formula, source, value [pseudocubic unit cells]
"SrIrO3 (Pnma, film, 14 K): Greatest thickness at which uncapped SrIrO3 films that keep the bulk's orthorhombic tilts show a clearly open energy gap in photoemission: films of 2 and 1 pseudocubic unit cells (about 0.8 and 0.4 nm) are gapped, a 3-cell film loses weight at the Fermi level, and thicker films are semimetallic", measured, 2